It takes 2.38 eV to lift an electron across the forbidden gap of MgDy2S4. How wide is the forbidden gap in GeS0.15Se0.85? It's around 1.21 eV. The forbidden gap of AgYSiS4 is 3.18 eV. Nickel monosulfide has a forbidden gap of 0.15 eV. Cobalt sulfoantimonide (CoSbS)'s forbidden gap is 0.69 eV. Copper tantalum sulfide (Cu3TaS4) is known to have a forbidden gap of 2.75 eV. The accepted value for the forbidden gap of BaSnS2 is 2.4 eV. Mercury gallium sulfide (HgGa2S4) is a semiconductor. Its forbidden gap is approximately 2.84 eV. ZnBaOS is a wide-gap material with a forbidden gap of about 3.9 eV. What is the forbidden gap of MgY2S4? It is 2.38 eV.